E_g(cadmium tellurite (CdTeO3)) = 3.9 eV. PbTb2Te4 has a 0.49 eV bandgap. The bandgap of Ce2TeO2 is approximately 2.1 eV. For indium sesquitelluride (In2Te3), E_g = 1.0 eV. Consider Cu0.68Ag0.3InTe2, which has a bandgap of approximately 0.9 eV. What is the bandgap of ditellurium bromide (Te2Br)? It is 0.6 eV.